The bandgap is 3.1 eV for boron monosulfide (BS), 3.7 eV for boron sulfide, 4.6 eV for Gd2SO2, 2.23 eV for LaFS0.11Se0.89, 2.29 eV for ZnIn2S4 (hexagonal), 3.6 eV for ZnTm2S4, 2.83 eV for SrZnSnS4, 2.0 eV for dicerium trisulfide, 2.08 eV for Ag2SrSiS4 and 2.3 eV for NaInS2.